The bandgap of NiSc₂ is 0 eV, as it is metallic. $E_g$(NiS) = 0.15 eV.